Laboratory data

composition, source, unit cell
Pr5Ga3 (P4/ncc), lab-measured, "a = 7.939 Å, c = 14.5 Å, 28.56 Å³ per atom"
"HoCo4.04Al0.96 (P6/mmm, 295 K)", lab-measured, "a = 4.948 Å, c = 4.009 Å"
"U2H24C6S3N2O19 (P-1, 150 K)", lab-measured, 9.94 Å³ per atom
BaSnF6 (R-3), lab-measured, "a = 7.428 Å, c = 7.418 Å"
ErRhPb (P-62m), lab-measured, c = 3.694 Å
Ba(NiAs)2 (I4/mmm), lab-measured, a = 4.142 Å
"LaCrSb3 (Pbcm, 293 K)", lab-measured, "a = 13.274 Å, b = 6.203 Å, c = 6.109 Å"
BaSe3 (P-421m), lab-measured, "a = 7.28 Å, c = 4.25 Å, 28.15 Å³ per atom"
"La3FeGaS7 (P63, powder)", lab-measured, c = 6.038 Å
Li2AgSn (F-43m), lab-measured, "a = 6.552 Å, 17.58 Å³ per atom"
"H6C5S5Br2 (P-1, 150 K)", lab-measured, 15.77 Å³ per atom
Sm3.92Co0.93Mg1.08 (F-43m), lab-measured, a = 13.81 Å
Te4Pt3 (R-3m), lab-measured, "a = 3.988 Å, c = 35.39 Å, 23.21 Å³ per atom"
"La2Sn5 (Cmmm, polycrystal)", lab-measured, "a = 4.638 Å, b = 35.813 Å, c = 4.698 Å"
"C14H18Cl2N2Pd (P-1, 296 K)", lab-measured, 10.57 Å³ per atom
Hg2BrN (P63/mmc), lab-measured, "a = 6.65 Å, c = 11.26 Å"
"Cu0.09Zn0.91Cr2Se4 (Fd-3m, 295 K)", lab-measured, a = 10.485 Å
Ti3AlCN (P63/mmc), lab-measured, "a = 3.04 Å, c = 18.365 Å"
"Zn2SnO4 (Fd-3m, powder)", lab-measured, a = 8.683 Å
"Ba3In2P6H6O18 (R-3, 293 K)", lab-measured, "a = 15.932 Å, c = 13.327 Å, 13.95 Å³ per atom"
"V2O5 (Pmmn, powder, 12 K)", lab-measured, a = 3.562 Å
"N2H14Zn2C3P3O12 (P-1, 293 K)", lab-measured, 9.37 Å³ per atom
NpNi2 (Fd-3m), lab-measured, "a = 7.098 Å, 14.90 Å³ per atom"
"KVOPO4 (Pna21, powder, Pna21 setting, 300 K)", lab-measured, "a = 12.761 Å, b = 6.366 Å, c = 10.505 Å"